Ba₃In₂Ag₂Se₂O₅ is a semiconductor with a forbidden gap of 1.44 eV.

Gd₂MoO₆ is a wide-gap material whose forbidden gap is around 3.28 eV.

Ba3Sc1.5In0.5O5Cu2S2 is a semiconductor. Its forbidden gap is 2.8 eV.

LaFe0.5Mo0.5O3 (Eg = 2.03 eV) is a semiconductor.

With a forbidden gap of around 2.2 eV, Cu₃NaSn₂O₆ is a semiconductor.

How wide is the forbidden gap in Hg₂Ta₂O₇? It's about 1.8 eV.

SrGe₂O₃S₂ is characterized by a forbidden gap of 3.73 eV.

Fe₂Mo₃O₈'s forbidden gap is around 1.0 eV.

YRuO₃ has a forbidden gap of 0.07 eV.

Bi₂Fe₄O₉ exhibits a forbidden gap of 2.1 eV.